| Material | Eg (eV) |
|---|---|
| Pd₅P₂ | 0 |
| LuPd₃ | 0 |
| PdRhO₂ | 0 |
| Pd | 0 |
| Bi₂Pd(SeO₃)₄ | 2.06 |
| Rb₂PdC₂ | 2.77 |